GaAs0.4P0.6 has a gap of about 2.1 eV. LaIrAs is a metal, with no gap. RhAsSb has a 0.4 eV gap. The conduction band of K₂SnAs₂S₆ lies around 1.89 eV above its valence band. Hg₃AsSe₄Br is a semiconductor with a gap of about 2.1 eV. The valence and conduction bands of AgAsSe₂ are separated by 0.9 eV.